It takes 0.08 eV to lift an electron across the band gap of CeRu4P12. The accepted value for the band gap of YRuO3 is approximately 0.07 eV. How wide is the band gap in RuSb2? It's 0.3 eV. E_g(RuSbTe) = 0.5 eV.